The band gap is 2.1 eV for Cu2ZnGeS4 (orthorhombic), 1.54 eV for Li2CuMo2O8, 1.45 eV for CuSe2Cl, 2.1 eV for BaPrCuS3, 1.63 eV for EuScCuS3 and 2.29 eV for Cu0.635Ga0.62Ge0.375S2.